Dicalcium plumbide (Ca₂Pb) has a band gap of around 0.46 eV. Pb₂V₃Se₅O₁₈ (Eg = 3.14 eV) is a wide-gap material. RbPb₂Br₄I has a 2.94 eV band gap. For lead thiohypodiphosphate (Pb₂P₂S₆), the band gap is 2.57 eV. The band gap in SnPbO₃ amounts to 2.8 eV. V₃Pb is a metal (Eg = 0 eV).